Experimental results

formula & method & value [10^-3 GPa^-1] \\
\hline
ZnCO3 (R-3c, powder): Mean linear compressibility of the hexagonal a axis, -d(a/a0)/dP, from 0 to about 8 GPa at room temperature (positive means a shrinks under pressure); first of two runs & experiment & 1.6 \\
LiLa2RuO6 (P21/c, powder, (P21/n setting): Linear compressibility of the a axis (P21/n setting) of La2LiRuO6 under hydrostatic pressure, not biaxial strain: -(1/a)(da/dP), positive meaning the axis shortens as pressure rises & experiment & 1.7 \\